Band gap
- Mo0.91W0.09Te2: 0.98 eV
- LaMo6Se8: 0 eV
- Mo3P: 0 eV
- CaMg2AlN3: 3.54 eV
- Ca2Si5N8: 4.96 eV
- C4H10N2O4: 5.1 eV